CdYb2S4 is a semiconductor whose band gap is 2.5 eV. CsSbS6 (Eg = 2.25 eV) is a semiconductor. What is the band gap of NdS? It has none, as it is a metal. ZnCe6Si2S14 is a semiconductor with a band gap of approximately 1.8 eV. What is the band gap of Tl2SnS3? It is approximately 1.44 eV. The band gap of Na2CuSbS3 is 1.8 eV.